CuHgSCl is a semiconductor whose energy gap is about 1.52 eV. Pb0.975Na0.025Se0.5S0.25Te0.25 possesses an energy gap of about 0.28 eV. BaHf0.331Zr0.669S3 has a 1.88 eV energy gap. The conduction band of AgYSiS₄ lies about 3.18 eV above its valence band.